| Compound | $E_g$ (eV) |
|---|---|
| Hg₃Bi₂S₂Cl₈ | 3.26 |
| Ba₂LaBiO₆ | 1.6 |
| bismuth monobromide | 0.22 |
| CaBi₃ | 0 |
| Sr0.5Rb0.5BiO3 | 0 |
| Bi₁₂O₁₅Cl₆ | 2.54 |